According to lab measurements, ZnH12C4N2Cl4 (P212121, 120 K) has a unit cell of a = 8.231 Å, b = 11.085 Å, c = 11.844 Å, 11.75 Å³ per atom.